Bandgap
- SnTe(PbSe)₄: 0.14 eV
- TlSn₂I₅: 2.14 eV